CsLa2Ti2NbO10 has a forbidden gap of 3.85 eV. The accepted value for the forbidden gap of LaGaS2O is 3.0 eV.